| Compound | $E_g$ (eV) |
|---|---|
| KYbSiS4 | 2.34 |
| ScMo6S8 | 0 |
| CsCuS6 | 2.2 |
| As4S4 | 2.5 |
| C24H26N2O2S2 | 2.74 |
| CuSnCrS4 | 0.9 |
| Sr2SnS5 | 2.38 |
| In2FeS4 | 1.38 |
| CsGaSnS4 | 3.02 |
| K2Cu2ThS4 | 2.17 |